The band gap of Gd4Ti(SeO)4 is around 0.38 eV. How wide is the band gap in In2FeS3.6Se0.4? It's 1.33 eV. Another example is Na2ZnSe2, with a band gap of 2.9 eV. Consider Cu2.10Zn1.02Ge0.77Si0.20Se4, which has a band gap of approximately 1.41 eV.